- InCuSe2 (I-42d): Solubility limit of Mn in chalcopyrite CuInSe2 along the CuInSe2-2MnSe join (Mn replacing Cu and In equally), from samples in 10 mol% steps; MnSe separates at 40 mol%: value (lab-measured) 30 mol% 2MnSe